RbCuTeS3
Band-gap energy: 1.95 eV

SrCdSnS4
Band-gap energy: 2.05 eV

CsGaSnS4
Band-gap energy: 3.02 eV

KCu3S2
Band-gap energy: 1.46 eV

antimony sulfobromide
Band-gap energy: 2.22 eV

yttrium monosulfide
Band-gap energy: 0 eV

PbSb2S4
Band-gap energy: 1.13 eV

Rb4GeP4S12
Band-gap energy: 3.0 eV

Li4MgGe2S7
Band-gap energy: 4.12 eV

ZnYb2S4
Band-gap energy: 2.5 eV